Table 9. Band gap of some solids
Material	E_g (eV)
LaBi2ClO4	2.79
LaPd3	0
La	0
LaMg	0
LiLaMgWO6	3.7
Li2SnS3	2.38
Li0.2Na0.8AsSe2	1.57
Li2B4O7	10.1
Li5GaSe4	3.2
LiZnP	2.04